Cu0.88Ag0.1InTe2 exhibits a band gap of 0.96 eV.

ZnSe0.5Te0.5 is known to have a band gap of around 2.3 eV.

CdGa₄Sb₄Te exhibits a band gap of around 0.8 eV.

It takes about 2.93 eV to lift an electron across the band gap of Ba₂TeO.

In8S2.82Te12.18 exhibits a band gap of 1.12 eV.

Bi₂Te₂Se is a narrow-gap material. Its band gap is around 0.3 eV.

Tantalum tetratelluride is a metal (Eg = 0 eV).

Cd0.877Zn0.123Te is characterized by a band gap of 1.58 eV.

The band gap in NaTePO₅ amounts to approximately 3.83 eV.

It takes 1.0 eV to lift an electron across the band gap of indium(III) telluride.